| Compound | Eg (eV) |
|---|---|
| La5Cu6O4S7 | 2.0 |
| CuGa0.95In0.05Se2 | 1.65 |
| Cu3Sn | 0 |
| cuprous chromite (CuCrO2) | 3.2 |
| NbCu3Se4 | 2.14 |
| Ba3Sc0.5In1.5O5Cu2S2 | 2.09 |
| CuTe2I | 1.2 |
| Cu0.68Ga0.64Ge0.35S2 | 2.3 |
| CuIn0.88Ga0.12Se2 | 1.02 |
| InCuSnS4 | 1.52 |